ZnSc2Se4
Band gap: 1.35 eV

Rb4GeP4Se12
Band gap: 2.0 eV

Cu3YSe3
Band gap: 0.88 eV

Sr4V2(Se2O7)3
Band gap: 2.66 eV